Table 5. Band gap of some solids
Material	Eg (eV)
ThPS	0
Rh3Th7	0
Ni3Th7	0
ThIrSi	0
ThB	0
ThBe13	0